CuPb13Sb7S24 possesses a band gap of around 1.44 eV. What is the band gap of Pb5Sb8S17? It is 1.5 eV. With a band gap of 0.16 eV, chromium diantimonide is a narrow-gap material. Sb2Zr3 has no band gap: it is a metal. What is the band gap of AgSbO3 (ilmenite)? It is 2.4 eV. With a band gap of approximately 1.34 eV, Sb0.4Bi0.6SeI is a semiconductor.